{"formula": "Ga2HgSe4 (I-4, powder, 295 K): Linear compressibility of the c axis of HgGa2Se4, -(1/c)(dc/dP) at zero pressure, under hydrostatic compression (not biaxial strain), from data up to 13.2 GPa; positive means the axis shortens under pressure", "source": "lab-measured", "value [1e-3 1/GPa]": 7.1}